{"formula": "SmRu2PC (Cmcm)", "source": "experimental", "unit cell": "a = 3.828 Å"}
{"formula": "Tl2Mo9Se11 (R-3, 293 K)", "source": "experimental", "unit cell": "a = 9.621 Å, c = 36.332 Å, 22.06 Å³ per atom"}
{"formula": "Ce2Cu2Mg (P4/mbm)", "source": "experimental", "unit cell": "a = 7.874 Å, c = 3.872 Å"}
{"formula": "C4H7NS2I2 (Cc, 293 K)", "source": "experimental", "unit cell": "15.58 Å³ per atom"}
{"formula": "KNiF3 (Pm-3m)", "source": "experimental", "unit cell": "a = 4.01 Å"}
{"formula": "Li2Si3Ir (P63/mmc, powder, 293 K)", "source": "experimental", "unit cell": "a = 5.018 Å, c = 7.84 Å"}
{"formula": "KFeSiO4 (Pna21, powder)", "source": "experimental", "unit cell": "a = 8.58 Å"}
{"formula": "RbNa3Mo2H18O17 (P63/m)", "source": "experimental", "unit cell": "a = 9.648 Å, c = 12.157 Å, 11.95 Å³ per atom"}